Lutetium dodecaboride (LuB12) has no band gap: it is a metal.

Lutetium monosilicide (LuSi) has a band gap of 0 eV. It is a metal.

LiH3(SeO3)2 is a wide-gap material whose band gap is 4.9 eV.

What is the band gap of Li3SrMnN3? It is 1.11 eV.